Fe0.17ZrSe2
Bandgap: 0.43 eV

CuGa0.75In0.25Se2
Bandgap: 1.46 eV

Ti3Se4
Bandgap: 0 eV

Ga2.25As0.75Se2.25
Bandgap: 1.7 eV